It takes 4.4 eV to lift an electron across the band gap of Rb₂Ba(MoO₄)₂. The band gap of Mo₅Si₃ is 0 eV, as it is metallic. For MoC0.5, the band gap is zero. Bi₂Mo₃O₁₂ is a semiconductor whose band gap is 2.88 eV.